| Crystal | $E_g$ (eV) |
|---|---|
| CePtSi3 | 0 |
| Sm2Mn3Sb4S12 | 1.5 |
| Sm2Ti2O7 | 3.5 |
| Sm2CuO4 | 1.2 |
| SmNbO4 | 4.95 |
| Sm | 0 |
| SmOCl | 4.74 |
| SmFe4P12 | 0 |
| SmFeO3 | 2.06 |
| AgGaSnSe4 | 1.7 |